Rh₇B₃ has a band gap of 0 eV. It is a metal. What is the band gap of RhP₂? It is 1.0 eV.